| Crystal | Eg (eV) |
|---|---|
| RuBe2 | 0 |
| TiSiRu2 | 0.24 |
| ScRuSi | 0 |
| RuGe | 0.15 |
| RuSb2 | 0.3 |
| YRuB2 | 0 |
| LuB2Ru3 | 0 |
| URuAl | 0 |
| Y3Ru4Ge13 | 0 |
| RuBi3 | 0 |